{"formula": "Nb3FeS6 (P6322)", "source": "measured", "unit cell": "a = 5.764 Å, c = 12.176 Å"}
{"formula": "Fe4N (Pm-3m, powder)", "source": "measured", "unit cell": "a = 3.79 Å"}
{"formula": "Al0.716Ni0.9894Cu0.2946 (Pm-3m)", "source": "measured", "unit cell": "a = 2.861 Å"}
{"formula": "BaH9IO5 (P-1)", "source": "measured", "unit cell": "12.29 Å³ per atom"}
{"formula": "C4H4FN3O (P21/c, 150 K)", "source": "measured", "unit cell": "a = 4.063 Å"}
{"formula": "Y2Mn2O7 (Fd-3m, powder, pyrochlore, 300 K)", "source": "measured", "unit cell": "a = 9.902 Å"}
{"formula": "SmBRh3 (Pm-3m)", "source": "measured", "unit cell": "a = 4.195 Å, 14.76 Å³ per atom"}
{"formula": "CuHClO (P21/c)", "source": "measured", "unit cell": "12.85 Å³ per atom"}
{"formula": "Au2TlP2 (Cmcm)", "source": "measured", "unit cell": "a = 3.241 Å, b = 11.361 Å, c = 11.222 Å"}
{"formula": "Sr2NiTeO6 (C2/m)", "source": "measured", "unit cell": "12.33 Å³ per atom"}
{"formula": "Y2MgCu2 (P4/mbm)", "source": "measured", "unit cell": "a = 7.627 Å, c = 3.741 Å"}
{"formula": "Tb2Al3Si2 (C2/m)", "source": "measured", "unit cell": "a = 10.197 Å, b = 4.045 Å, c = 6.614 Å"}
{"formula": "Fe7Pd3 (Fm-3m)", "source": "measured", "unit cell": "a = 3.753 Å"}
{"formula": "CsCuO (Ama2)", "source": "measured", "unit cell": "a = 5.086 Å, b = 10.238 Å, c = 5.899 Å, 25.60 Å³ per atom"}
{"formula": "InGaS3 (P65, hexagonal, 100 K)", "source": "measured", "unit cell": "a = 6.6 Å, c = 17.9 Å"}
{"formula": "Cu0.635Ga0.62Ge0.375S2 (I-42d)", "source": "measured", "unit cell": "a = 5.319 Å, c = 10.189 Å"}